Another example is YbVO₄, with a band gap of 3.79 eV.

TbMn₂O₅ is a semiconductor with a band gap of around 1.4 eV.

What is the band gap of DyV₂BiO₈? It is approximately 2.66 eV.

With a band gap of 0.1 eV, NaOsO₃ is a narrow-gap material.